It takes 3.65 eV to lift an electron across the band gap of Li₂Nd₂Ti₃O₁₀. The band gap is 4.0 eV in TbTaO₄, against 2.92 eV in Na₂CaV₄O₁₂. Consider Nd₂O₃, which has a band gap of around 4.6 eV. How wide is the band gap in CaFeSeO (Pnma)? It's about 1.83 eV. Y₂O₃'s band gap is around 5.6 eV.